CsBiGeS₄
Band gap: 2.28 eV

FeGe
Band gap: 0 eV

Mg₂Ge
Band gap: 0.54 eV

Ge₇Ir₃
Band gap: 0 eV